GaAs0.25Sb0.75
Bandgap: 0.68 eV

LaOs₄As₁₂
Bandgap: 0 eV

KFe₂As₂
Bandgap: 0 eV

AuMn
Bandgap: 0 eV

In₂Au
Bandgap: 0 eV

AuIn
Bandgap: 0 eV

AuGa
Bandgap: 0 eV

gold monoselenide
Bandgap: 0.6 eV

AuSn₂
Bandgap: 0 eV

CsAu(IO₃)₄
Bandgap: 2.6 eV